Experimental results

## EuPSe3 (P21/c)
Lab-measured results
unit cell: b = 7.793 Å

## UCo2Ge2 (I4/mmm)
Lab-measured results
unit cell: a = 4.008 Å, c = 9.842 Å, 15.81 Å³ per atom

## MoTe2 (P21/m, powder)
Lab-measured results
unit cell: a = 6.313 Å, b = 3.471 Å, c = 13.805 Å

## Mn0.14Pb0.67Bi2.20Te4 (R-3m)
Lab-measured results
unit cell: a = 4.421 Å, c = 41.56 Å